Experimental results

Q: What spin stiffness has been measured for CrGeTe3 (R-3, give or take 7, a mean over directions, at low temperatures, from magnetisation by Bloch's law, on single crystals)?
A: 38 meV Å².